Cu3TbS3
Gap: 1.62 eV

terbium orthotantalate (TbTaO4)
Gap: 4.0 eV

SrTb2S4
Gap: 2.88 eV

diterbium trioxide
Gap: 3.8 eV

terbium dodecaboride (TbB12)
Gap: 0 eV

TbMo6Se8
Gap: 0 eV